GeIrZr is a metallic conductor, and has no bandgap. For Zr3Al2, the bandgap is zero.